The band gap is 0 eV for NbTe4, 0.16 eV for PbBi0.4Sb1.6Te4, 0.33 eV for Te and 1.93 eV for K2Cd2Te3.